Table 9. Band-gap energy of some solids
Material	E_g (eV)
Zn2BHO4	5.33
MgZn3Te4	2.4
LaZn	0
CsZnAgS2	2.12